Some typical values of the gap are 2.25 eV for Hg₃S₂I₂, 1.49 eV for iridium(III) iodide (IrI₃), 1.47 eV for Tl₂TeI₆, 6.1 eV for rubidium iodide, 1.7 eV for bismuth(III) iodide and 1.4 eV for CuTeI.